For LaOs₄Sb₁₂, the band gap is zero. Another example is SnS1.2Se0.8, with a band gap of approximately 1.71 eV. CdSnSBr₂ has a 2.72 eV band gap. What is the band gap of AgIn₅S₈? It is about 1.8 eV. ZrS₂ is a semiconductor. Its band gap is around 1.68 eV. Take the band gap of AgTlS₂ to be around 1.1 eV.